{"formula": "BaAl2O4 (P6322): Approximate Fe fraction x in Ba(Al1-xFex)2O4 at which replacing Al3+ by Fe3+ induces a structural transition to a modulated structure with wave vector q = 1/3 (undoped BaAl2O4 instead takes a q = 1/2 modulation below about 250 K)", "source": "experimental", "value [Fe fraction x of the Al sites]": 0.5}